Table 1. Band gap of some solids
Material	Eg (eV)
lithium platinate (Li₂PtO₃)	2.3
lithium triniobate (LiNb₃O₈)	3.71